The band gap is 0 eV for Pd2HfAl, 0 eV for CePd5Al2, 0 eV for Pb2Pd, 0.7 eV for PdS2, 0.65 eV for PdSSe and 0 eV for Pd3Bi2Se2.